formula & method & value [eV per unit Al fraction] \\
\hline
InAs (F-43m): Slope of the direct band gap of In(1-x)Al(x)As with Al fraction x at room temperature, for x from 0.45 to 0.54; positive means the gap widens as Al replaces In & experiment & 2.29 \\